compound & method & elastic constant C12 [GPa] \\
\hline
Al2SiO5 (Pnnm) & experiment & 81.4 \\